Bandgap
- B12As2: 3.47 eV
- Ba2ZnTeO6: 3.52 eV
- BaTa2O6: 4.1 eV
- BaB2O4: 6.2 eV
- BaCu3GaS4: 2.2 eV
- Ba2NiWO6: 3.2 eV